With an energy gap of 3.64 eV, Lu0.5Dy0.5VO4 is a wide-gap material.

What is the energy gap of Ba2CdTeO6? It is around 3.3 eV.

Lithium indium oxide and CaTa4O11 have energy gaps of 4.0 and 4.4 eV, respectively.

With an energy gap of around 3.9 eV, sodium indate is a wide-gap material.

Another example is Ca2GdSbO6, with an energy gap of 4.7 eV.

With an energy gap of around 2.84 eV, CuAl0.5Ga0.5O2 is a semiconductor.

K2Ce(PO4)2's energy gap is around 2.46 eV.

V2PbO6 possesses an energy gap of 2.6 eV.

Potassium calcium niobate is a wide-gap material whose energy gap is around 3.5 eV.